Bandgap
- BiZn2VO6: 2.4 eV
- NaH3(SeO3)2: 4.95 eV
- KClO4: 6.0 eV
- Rb2Cd(SeO3)2: 4.75 eV
- SrNb2V2O11: 2.01 eV
- ZrTiO4: 3.65 eV